What is the band gap of iron(II) niobate? It is about 2.08 eV.

Ta0.5Hf0.5N0.5O1.5 is characterized by a band gap of 2.27 eV.

Consider TaAgSe2O7, which has a band gap of 3.55 eV.

Strontium monoaluminate (SrAl2O4)'s band gap is around 6.5 eV.

Ba0.5Sr0.5Nb2O6 exhibits a band gap of 3.4 eV.

Sodium nitrite has a 3.14 eV band gap.